HoFe0.5Cr0.5O3 has a 1.94 eV band gap. With a band gap of approximately 1.65 eV, Cu3HoS3 is a semiconductor.